Table 5. Forbidden gap of some solids
Material	Eg (eV)
Ba₃In₂Cu₂S₂O₅	1.77
Nd₂O₃	4.6